Task: give the experimental result for TlGaS2 (C2/c, at 1100 nm, in the basal plane, 300 K).
Answer: refractive index 2.55

Q: What refractive index has been measured for Rb2NiS2O14H12 (P21/c, powder, at 589 nm, least principal value)?
A: 1.488.

Task: give the experimental result for CdSe (P63mc, at 4000 nm, along c).
Answer: refractive index 2.4685

Task: give the experimental result for CsNiCl3 (P63/mmc, at 589 nm, along c).
Answer: refractive index 1.812

Q: What refractive index has been measured for K2CaC2O6 (R-3m, at 589 nm, along c)?
A: 1.453.

Task: give the experimental result for S (Fddd, at 589.3 nm, greatest principal value).
Answer: refractive index 2.245

Task: give the experimental result for LiInS2 (Pna21, at 10600 nm, greatest principal value, 293 K).
Answer: refractive index 2.0595

Task: give the experimental result for BaCa(CO3)2 (P21/m, at 589 nm, middle principal value).
Answer: refractive index 1.684

Q: What refractive index has been measured for ScAlMgO4 (R-3m, at 589 nm, YbFe2O4 type, in the basal plane)?
A: 1.8409.

Task: give the experimental result for ZnSiAs2 (I-42d, at 1000 nm, in the basal plane).
Answer: refractive index 3.3551

Q: What refractive index has been measured for CaAl4O7 (C2/c, at 589 nm, greatest principal value)?
A: 1.6516.

Q: What refractive index has been measured for Fe4As10PbO22 (P-1, at 589 nm, least principal value)?
A: 1.96.

Task: give the experimental result for H2 (P63/mmc, at 514 nm, 4.4 K).
Answer: refractive index 1.13

Q: What refractive index has been measured for SnO2 (P42/mnm, at 589 nm, along c)?
A: 2.098.

Task: give the experimental result for ZnF2 (P42/mnm, powder, at 589 nm, along c).
Answer: refractive index 1.529

Q: What refractive index has been measured for Ag3AsS3 (R3c, at 589 nm, along c)?
A: 2.79.